Cu1.85Zn0.66Cd0.44SnS4.1 is characterized by a band gap of around 1.41 eV. Cu2CdGeS3.2Se0.8 is a semiconductor with a band gap of 1.88 eV. Na2BaSnS4 ($E_g$ = 3.27 eV) is a wide-gap material. Consider Na6CdS4, which has a band gap of 2.92 eV. The valence and conduction bands of AsI3(S8)3 are separated by around 2.31 eV. SnS0.1Se0.9 possesses a band gap of about 0.86 eV. PtS has a band gap of about 0.64 eV. The band gap of RbEuAsS3 is around 2.0 eV. BaSF has a wider band gap (2.7 eV) than Ag6PS5Cl (2.01 eV).